The gap of PtCoO₂ is 0 eV, as it is metallic. K₂Cd(SeO₃)₂ is known to have a gap of 4.77 eV.